Table 6. Forbidden gap of some solids
Material	E_g (eV)
MnSb2Se4	0.31
Sb2Zr3	0